NaLiZnS2's band gap is around 3.41 eV.

Na2Nb4O11's band gap is about 3.6 eV.

The band gap in NaSn0.5Mn0.5S2 amounts to 0.7 eV.

The valence and conduction bands of Na8Pb2(Ge2S6)2 are separated by around 2.43 eV.

Na2BaSnS4 is characterized by a band gap of 3.27 eV.

Going from Na0.2K0.8AsSe2 to NaYbO2, the band gap rises from 2.07 eV to 4.5 eV.

Na2MoO4 possesses a band gap of about 4.57 eV.

Na8Si46 is a metal, with no band gap.

For Na3PS4, the band gap is around 4.05 eV.